The bandgap of KGaSnS4 (2.1 eV) is narrower than that of LaS0.108Se0.892F (2.23 eV).